CaTl3 has no band gap: it is a metal.

The valence and conduction bands of Sr2CaTeO6 are separated by 3.75 eV.

Li3CaMnN3 has a 1.19 eV band gap.

CaMgSi has a band gap of approximately 0.26 eV.